PrOs4Sb12
Band gap: 0 eV

Pr2TeO6
Band gap: 3.7 eV